Sr₂NiTeO₆ possesses a band gap of 3.71 eV. What is the band gap of Lu₂SO₂? It is 4.48 eV. BaO's band gap is about 4.0 eV. How wide is the band gap in SrY₂O₄? It's approximately 6.1 eV. Take the band gap of Ba₃Fe₂O₅Cu₂S₂ to be about 1.03 eV. Nb₂O₅ is a wide-gap material with a band gap of about 3.4 eV. Ti0.77Ge0.23O2 is a wide-gap material. Its band gap is 3.03 eV. What is the band gap of BiCuSeO? It is about 0.8 eV. TeO₃ has a 3.25 eV band gap. The band gap in Rb₂Cd(SeO₃)₂ amounts to approximately 4.75 eV.